For Mo3Pt, the gap is zero.

AlPtU is a metal, with no gap.

CePt2In7 is a metal, with no gap.

SrPtAs has no gap: it is a metal.

UPt4Au is a metal, with no gap.

Ta3Pt is a metal (Eg = 0 eV).

PuPt2In7 is a metal (Eg = 0 eV).

PtSn4 has no gap: it is a metal.

The gap of CaPtAs is 0 eV, as it is metallic.

The gap of GdPt3Si is 0 eV, as it is metallic.